What is the band gap of niobium digermanide? It has none, as it is a metal. K2FeGe3Se8 is a semiconductor whose band gap is around 1.95 eV. ZnGeGaN3 is a wide-gap material with a band gap of about 3.03 eV. It takes 1.71 eV to lift an electron across the band gap of Y6Ge2.5S14. Ba4Ge3S9Cl2 possesses a band gap of about 2.91 eV. The band gap of BGGS is 3.26 eV. The valence and conduction bands of Pb2GeSe4 are separated by approximately 1.42 eV. The band gap in RuSi0.5Ge0.5 amounts to 0.2 eV. Hf3Ge2 has a band gap of 0 eV. It is a metal. Tl2Ge2Se5 is a semiconductor whose band gap is 2.0 eV.